Laboratory data

Researchers measured Th3P4 (I-43d) and found that its unit cell is a = 8.653 Å.

Researchers measured Ga3Rh (Cmc21) and found that its unit cell is a = 3.212 Å, b = 9.167 Å, c = 8.458 Å, 15.56 Å³ per atom.

When Sr2CaLaMn2Ru2O12 (Pnma, 295 K) is measured, the unit cell is a = 5.506 Å, b = 7.784 Å, c = 5.521 Å.

Researchers measured K2S2O7 (C2/c) and found that its unit cell is 14.95 Å³ per atom.

When MgSiO3 (R-3, powder, ilmenite, hexagonal setting) is measured, the unit cell is a = 4.722 Å, c = 13.56 Å.

When Cs3GaF6 (Fm-3m) is measured, the unit cell is a = 9.448 Å, 21.08 Å³ per atom.

When KBrF4 (I4/mcm, 100 K) is measured, the unit cell is a = 6.1 Å, c = 11.051 Å.

Researchers measured YOs2 (P63/mmc, powder, hexagonal Laves C14, MgZn2-type, 300 K) and found that its unit cell is a = 5.307 Å, c = 8.79 Å.

Researchers measured TmZnGe (P63/mmc, polycrystal) and found that its unit cell is a = 4.192 Å, c = 15.314 Å.

When UPS (P4/nmm) is measured, the unit cell is a = 3.813 Å, c = 7.981 Å, 19.34 Å³ per atom.

When Mo0.830Zr0.035B2 (P6/mmm) is measured, the unit cell is a = 3.046 Å, c = 3.16 Å.

Researchers measured Ag0.905In0.095 (Fm-3m) and found that its unit cell is a = 4.126 Å.